The band gap is 2.67 eV in CuAlSe2, against 2.35 eV in Rb1.54Cu0.77Ti7.23O16.